Ni3N
Gap: 0 eV

Mg3N2
Gap: 2.8 eV

TiN
Gap: 0 eV

BC2N
Gap: 2.0 eV

MnSiN2
Gap: 3.5 eV

BaZrN2
Gap: 1.97 eV

Rb2HC3N3O3
Gap: 4.96 eV

GaN
Gap: 3.4 eV

Li0.1Zn0.9Ge1.1Ga0.9N3
Gap: 3.1 eV

Zn3WN4
Gap: 4.0 eV